Cs2Au2Br6's forbidden gap is about 1.6 eV. It takes 3.51 eV to lift an electron across the forbidden gap of Cs2SnCl2.57Br3.43. The forbidden gap of CsZr0.5W1.5O6 is about 3.5 eV. CsSnI2Br is a semiconductor. Its forbidden gap is 1.4 eV.